composition & method & value [cm-1/GPa] \\
\hline
TiS3 (P21/m, monoclinic): IV-Ag S-S pair mode (556 cm-1), second listed component & experiment & -0.92 \\
GeO2 (P3221, powder): Pressure slope of the frequency of the 327 cm-1 Raman mode of quartz-type GeO2 (positive = stiffens under compression) & experiment & 1.9 \\
InCuS2 (I-42d): Rate at which the wavenumber of the Raman-active A1 mode of chalcopyrite CuInS2 rises with hydrostatic pressure (positive means stiffening; linear up to about 5 GPa) & experiment & 5.17 \\
GeO2 (P3221, powder): Pressure slope of the frequency of the 970 cm-1 E(LO) Raman mode of quartz-type GeO2 (zero = no shift detected under compression) & experiment & 0 \\
MgGeO3 (R-3, powder): Linear pressure slope of the Ag O-Ge-O bending Raman mode at 377 cm-1 in ilmenite-type MgGeO3, at room temperature in runs up to 22.4 GPa (positive: frequency rises with pressure) & experiment & 2.213 \\
C2H6O6 (P21/c, powder): Pressure slope dν/dP of the Raman C-C stretching mode at 846 cm-1 in α-oxalic acid dihydrate, from ambient pressure to 2 GPa (phase I); positive means stiffening under compression & experiment & 1.14 \\
GeO2 (P3221, powder): Pressure slope of the frequency of the 514 cm-1 E(LO) Raman mode of quartz-type GeO2 (positive = stiffens under compression) & experiment & 11.9 \\
Sb2S3 (Pnma, powder, 295 K): Linear coefficient, at zero pressure, of the 72.2 cm-1 Ag Raman mode's frequency under hydrostatic pressure (not uniaxial stress); positive means stiffening on compression & experiment & 1.86 \\
Sb2S3 (Pnma, powder, 295 K): Linear coefficient, at zero pressure, of the 60.3 cm-1 Raman mode's frequency (tentatively B1g) under hydrostatic pressure (not uniaxial stress); positive means stiffening on compression & experiment & 2.6 \\
NaH2N (Fddd, powder, 295 K): pressure coefficient of the Raman N-H asymmetric stretch (3261 cm-1), below 0.9 GPa & experiment & 10.6 \\
MgTiO3 (R-3, 295 K): Pressure slope of the Eg Ti-O stretching Raman mode near 641 cm-1, from spectra up to 27 GPa; positive means the frequency rises on compression & experiment & 4.88 \\
InP (F-43m, doped, zinc blende, 300 K): TO, linear term of quadratic fit & experiment & 6.099 \\
ZnFe2O4 (Fd-3m, spinel, 300 K): F2g(2), 355 cm-1 & experiment & 4.01 \\
InN (P63mc, film, wurtzite): A1(TO), hydrostatic pressure & experiment & 4.3 \\
Ga2S3 (Cc, powder): Zero-pressure slope with hydrostatic pressure of the A'(12) Ga-S stretching Raman mode at 388 cm-1 (linear term of a quadratic fit; positive means it stiffens on compression) & experiment & 5.4 \\
InN (P63mc, film, wurtzite, 300 K): E2(high), zone centre, linear coefficient & experiment & 5.1 \\
BiTeCl (P63mc, hexagonal layered low-pressure phase): E2 (first), linear coefficient at zero pressure & experiment & 3.8 \\
GeO2 (P3221, powder): Pressure slope of the frequency of the 514 cm-1 E(LO) Raman mode of quartz-type GeO2 (positive = stiffens under compression) & experiment & 10.8 \\
WS2 (P63/mmc): Hydrostatic pressure coefficient of the Raman-active interlayer shear mode (26.5 cm-1 at ambient pressure) of a thick 2H-WS2 flake, in the low-pressure range (below 1 GPa); positive means the mode hardens with pressure & experiment & 2.85 \\
Ga2S3 (Cc, powder): Zero-pressure slope with hydrostatic pressure of the A''(1) Raman mode at 82 cm-1 (linear term of a quadratic fit; negative means it softens on compression) & experiment & -0.1 \\
CuBiSeO (P4/nmm, powder): Pressure coefficient of the lowest Eg Raman mode (59.7 cm-1 at ambient pressure) under quasi-hydrostatic compression, not biaxial strain; positive means the frequency rises with pressure & experiment & 0.56 \\
YVO4 (I41/amd): Pressure coefficient dω/dP of the B1g Raman mode at 489.3 cm-1 in zircon-type YVO4 under hydrostatic pressure (positive: stiffens on compression) & experiment & 2.77 \\
BiTeBr (P3m1, ambient-pressure layered phase, BiTeI type, 300 K): approximate magnitude of shift rate of the E and A1 modes below 7.5 GPa & experiment & 3 \\
MgTiO3 (R-3, powder, 295 K): Pressure slope of the Raman mode at 281 cm-1 (Mg translation, assigned Ag by the authors), linear fit from 0 to 12 GPa; positive means the frequency rises on compression & experiment & 1.558 \\